Table 6. Energy gap of some solids
Material	$E_g$ (eV)
RbH	4.91
Rb3Sb2Br9	2.48